Laboratory data

- LaAlO3 (Pm-3m): Volume per formula unit of cubic LaAlO3 compressed to a hydrostatic pressure of 14.8 GPa, from a third-order Birch-Murnaghan fit to cubic-phase data up to 63 GPa: value (measured) 51.163 A^3